| compound | refractive index, measured |
|---|---|
| CuF2H4O2 (C2/m, powder, at 589 nm, least principal value) | 1.5 |